Consider K₂Cd₂Te₃, which has a forbidden gap of 1.93 eV.

The conduction band of Sb2Se1.5Te1.5 lies 0.09 eV above its valence band.

What is the forbidden gap of cobalt ditelluride (CoTe₂)? It has none, as it is a metal.

What is the forbidden gap of cadmium(II) telluride? It is around 1.48 eV.

Consider CuTeBr, which has a forbidden gap of 1.4 eV.

For rubidium hexaiodotellurate, the forbidden gap is approximately 1.43 eV.